Consider Ca6As1.01Sb0.99N2, which has a bandgap of about 1.5 eV.

What is the bandgap of NbN? It has none, as it is a metal.

LaTaO2N exhibits a bandgap of 1.9 eV.

Take the bandgap of Al5C3N to be 2.2 eV.

For Ta2N, the bandgap is zero.

The bandgap of VN0.80 is 0 eV, as it is metallic.